CuSCN
Bandgap: 3.5 eV

La3Ni2B2N3
Bandgap: 0 eV

C18H14N2O2S2
Bandgap: 2.46 eV

Hf3N4
Bandgap: 1.8 eV

Zn0.76Ga0.24N0.24O0.76
Bandgap: 2.83 eV

MnZn(GeN2)2
Bandgap: 2.6 eV

BC2N
Bandgap: 2.0 eV

Na2Ga2SnS6
Bandgap: 2.29 eV

Na2W4O13
Bandgap: 3.1 eV

Na2In2GeSe6
Bandgap: 2.47 eV